Band-gap energy
- barium copper sulfur fluoride: 3.2 eV
- Ba2AlSbS5: 2.57 eV
- Ba2FeSbS5: 0.95 eV
- BaFe2Se3: 0.25 eV
- Ba2ThCu2S5: 1.86 eV
- Ba2As2S4.8Se0.2: 1.92 eV
- Ba2ThS6: 2.46 eV
- Ba4Ge3S9Cl2: 2.91 eV
- BaPtSi3: 0 eV
- Ba3Sc2Ag2Se2O5: 2.58 eV